KCu₃S₂ and KHgSbSe₃ have band gaps of 1.46 and 1.85 eV, respectively.